Table 7. Band gap of some solids
Material	$E_g$ (eV)
TlPb₂Br₃I₂	2.53
InBr	2.13
Rb₂TeBr₆	2.19
Cu₆PS₅Br	2.2
Bi₄Br₃IO₄	2.02
CuAlBrCl₃	4.39
KBr	7.4
Rb₂ZrCl₄Br₂	3.78
CsSnI₂Br	1.4
BiOBr0.625I0.375	1.84